The band-gap energy is 2.2 eV for LaSeF (P4/nmm) and 0 eV for La4Re6O19.